Band gap
- Ba1.25Sr0.75ZnWO6: 3.34 eV
- BaSrTa₂(NO₂)₂: 1.95 eV
- Ba₂Ca(BO₂)₆: 6.97 eV
- barium metal: 0 eV
- Ba₃SiSe₅: 2.58 eV
- BaGe₇P₁₂: 1.6 eV